It takes 2.55 eV to lift an electron across the band gap of PbBiO2Cl.

$E_g$(BiOBr0.375I0.625) = 1.76 eV.

The conduction band of Cs3Bi1.34Sb0.66Br9 lies approximately 2.49 eV above its valence band.

Bi4Br3IO4 has a 2.02 eV band gap.

CBTi (CaBi4Ti4O15) ($E_g$ = 3.36 eV) is a wide-gap material.

With a band gap of 0.58 eV, KPbBiSe3 is a semiconductor.